CdS (wurtzite) has a forbidden gap of about 2.42 eV. For Cu2CdGeS2.4Se1.6, E_g = 1.75 eV. With a forbidden gap of 0.75 eV, CeCd3P3 is a semiconductor. With a forbidden gap of 4.88 eV, Li2Cd3(SeO3)4 is a wide-gap material. Another example is SrCdGeSe4, with a forbidden gap of 1.9 eV. Hg0.316Cd0.684Se's forbidden gap is around 1.03 eV. CdSiP2 exhibits a forbidden gap of around 2.2 eV. E_g(Cd3Se3O10) = 4.39 eV. How wide is the forbidden gap in CsCdTbSe3? It's 2.67 eV. E_g(CdIn2S4) = 2.28 eV.